Na3PS4 ($E_g$ = 4.05 eV) is a wide-gap material. Cu2BaGeS4 is a semiconductor. Its band gap is 2.49 eV. InPS4 is known to have a band gap of around 3.44 eV. Cu0.675Ga0.62Ge0.365S2 ($E_g$ = 2.24 eV) is a semiconductor. Ba3Zr2S7 possesses a band gap of around 1.28 eV. Hg3Bi2S2Cl8 is known to have a band gap of about 3.26 eV. Sc2S3 ($E_g$ = 2.8 eV) is a semiconductor. The conduction band of Cs2Sn2S6 lies 2.44 eV above its valence band. BaRu4Sb12 has no band gap: it is a metal. Ru2Ge3 (high-temperature) exhibits a band gap of approximately 0.34 eV.